Table 9. Gap of some solids
Material	E_g (eV)
ThTc₂	0
technetium	0
Tc₃Mo	0
Ge₃Bi₂Te₆	0.24
aluminum telluride	2.5
CuIn₅Te₈	0.94